CsEuAsS3
Energy gap: 2.0 eV

SnS1.4Se0.6
Energy gap: 1.65 eV

KEuSiS4
Energy gap: 1.72 eV

La3Ge2S8I
Energy gap: 3.1 eV

Co0.3333TiS2
Energy gap: 0 eV

Cu2EuGeS4
Energy gap: 2.32 eV